Take the band gap of Rh₂O₃ (I) to be 1.4 eV. Al0.2Ga1.8O3 is characterized by a band gap of 4.79 eV. AgCrO₂ exhibits a band gap of 1.68 eV. CeNbO₄ is a wide-gap material. Its band gap is 3.25 eV.